Table 4. Band gap of some solids
Material	$E_g$ (eV)
LuRhO₃	2.2
Rh₅Y	0
Hf₂Rh	0
BiRhO₃	1.3